Some typical values of the bandgap are 1.4 eV for silver orthoperiodate, 4.02 eV for potassium iodate (KIO₃), 8.5 eV for beryllium orthosilicate, 1.8 eV for disilver chromate (Ag₂CrO₄), 3.2 eV for Sr₂MnGe₂OS₆, 3.47 eV for Cu₆Ge₆O₁₈, 3.3 eV for tetrapotassium hexaniobate, 3.26 eV for diantimony tetroxide, 3.9 eV for La₂TiZnO₆ and 2.0 eV for Sr₂Cu(ClO)₂.